Laboratory data

formula, source, value [In fraction of the cation sites]
"In2Se3 (P61, 820 K): Solubility limit of Ga on the In sites of gamma-In2Se3 at 820 K, given as the lowest In fraction x of single-phase gamma1-(Ga1-xInx)2Se3 with space group P61 (the field spans x = 0.57-0.88, so up to 43% of the In is replaced by Ga)", experimental, 0.57